MoP is metallic, so its band gap is 0 eV.

InMo3Se3 is a metallic conductor, and has no band gap.

FeZnMo3O8 is a semiconductor whose band gap is approximately 1.2 eV.

Mo0.5Ru0.5 has a band gap of 0 eV. It is a metal.